Experimental results

When Ru2Mn0.5Fe0.5Sn (Fm-3m, 15 K) is measured, the unit cell is a = 6.194 Å.
When ThNi5 (P6/mmm) is measured, the unit cell is a = 4.911 Å, c = 3.982 Å, 13.86 Å³ per atom.
Researchers measured POF2Cl (Pnma, 120 K) and found that its unit cell is a = 13.243 Å, b = 5.595 Å, c = 9.918 Å.
When La2O3Co2Se2 (I4/mmm, powder, tetragonal 2322 layered oxyselenide) is measured, the unit cell is a = 4.07 Å, c = 18.419 Å.